The band gap is 2.57 eV for CuLa₃GeS₇, 1.35 eV for HfS0.4Se1.6, 2.38 eV for PbGa₂S₄, 2.0 eV for SnIn₄S₈, 1.59 eV for Cu₂MnSnS₄ and 2.08 eV for MnAs₃H₄S₆N.